Experimental results

Ag3SbS3 (R3c, optical absorption edge, 300 K) was studied experimentally, and its band gap equals 1.9 eV.
ZrS3 (P21/m) was studied experimentally, and its band gap equals 1.9 eV.
As measured, GeSe (Pnma, film, orthorhombic alpha-GeSe, optical absorption, 300 K) is found to have a band gap of 1.3 eV.
As measured, PbF2 (Fm-3m, reflectance, 298 K) is found to have a band gap of 5.8 eV.
As measured, SrLaCuS3 (Pnma, diffuse reflectance) is found to have a band gap of 1.9 eV.
As measured, La2MnNiO6 (P21/c) is found to have a band gap of 1.4 eV.
As measured, CdS (P63mc, film, optical transmission) is found to have a band gap of 2.3 eV.
GaS (R-3m, 3-layer polytype, film, room-temperature photoluminescence) was studied experimentally, and its band gap equals 2.5 eV.
Ga3SbP2 (F-43m, spectroscopic ellipsometry) was studied experimentally, and its band gap equals 1.7 eV.
UO2 (Fm-3m, fluorite (cubic), spectroscopic ellipsometry) was studied experimentally, and its band gap equals 2.1 eV.
As measured, CdSiAs2 (I-42d) is found to have a band gap of 1.6 eV.
As measured, BaTiO3 (P4mm, powder, tetragonal perovskite, UV-visible spectroscopy) is found to have a band gap of 3.2 eV.
As measured, CdO (Fm-3m, film, ARPES) is found to have a band gap of 0.8 eV.
Bi5O7I (Ibca, powder, orthorhombic, UV-Vis diffuse reflectance) was studied experimentally, and its band gap equals 2.6 eV.
As measured, Mo0.7W0.3S2 (P63/mmc, 1 layer, STS, 87 K) is found to have a band gap of 2.5 eV.
As measured, Bi2Se3 (R-3m, film, rhombohedral tetradymite, infrared ellipsometry, 10 K) is found to have a band gap of 0.2 eV.